Reported measurements

PbZr0.4Ti0.6O3 (P4mm, film, at 800 nm) | measured | refractive index 2.5